What is the band gap of SrPb3? It has none, as it is a metal. The accepted value for the band gap of Ba0.42Sr0.58Si2 is about 1.17 eV. What is the band gap of SrSnP? It has none, as it is a metal. The band gap of Sr2Ti0.6Mn0.4O4 is about 1.8 eV. The band gap in Sr3GeOS4 amounts to 4.1 eV. Sr2CaTeO6's band gap is approximately 3.75 eV. The accepted value for the band gap of SrIBr is 5.7 eV. The band gap of SrPt2Sb2 is 0 eV, as it is metallic. SrIr2 is a metal, with no band gap. SrGeO3 (Pm-3m) is a semiconductor with a band gap of 2.7 eV.